RbAgSe₄
Bandgap: 1.58 eV

CuCd₂InSe₄
Bandgap: 1.05 eV

PbS0.5Se0.5
Bandgap: 0.33 eV

palladium diselenide (PdSe₂)
Bandgap: 0.4 eV

CdGa₂S₂Se₂
Bandgap: 2.67 eV

Pd₁₇Se₁₅
Bandgap: 0 eV

Cu₂I₂Se₆
Bandgap: 1.95 eV

In₂Se₃ (R3m)
Bandgap: 1.35 eV

CuGa0.95In0.05Se2
Bandgap: 1.65 eV

Cu₂BaSnSe₂S₂
Bandgap: 1.63 eV